| Compound | Gap (eV) |
|---|---|
| C₆Li | 0 |
| KPb₂C₂O₆F | 3.9 |
| C (diamond) | 5.47 |
| BaC₆ | 0 |
| YB₂C₂ | 0 |
| V₈C₇ | 0 |
| YbC₆ | 0 |
| ytterbium nickel borocarbide (YbNi₂B₂C) | 0 |
| silver(I) carbonate (Ag₂CO₃) | 2.5 |
| Al₅C₃N | 2.2 |